Nb₂O₅
Band gap: 3.4 eV

Ti0.77Ge0.23O2
Band gap: 3.03 eV

NaEr(MoO₄)₂
Band gap: 3.69 eV

LaNbO₄
Band gap: 4.35 eV

BiAgOS
Band gap: 1.5 eV

Nd₂Hf₂O₇
Band gap: 5.0 eV